For Y3Ga5O12, the band gap is about 6.6 eV. Going from CuGa3Se5 to Y3GaS6, the band gap rises from 1.82 eV to 2.88 eV. The accepted value for the band gap of HgGa2Se4 is 1.95 eV. The band gap in GaAs0.4P0.6 amounts to about 2.1 eV. It takes about 2.41 eV to lift an electron across the band gap of Cu0.59Ga0.575Ge0.42S2. GaV4Se8 is a narrow-gap material with a band gap of 0.17 eV. Ga3Zr has a band gap of 0 eV. It is a metal. Consider AgGaSe2, which has a band gap of 1.8 eV. The conduction band of Al0.25Ga0.25In0.5P lies approximately 2.25 eV above its valence band.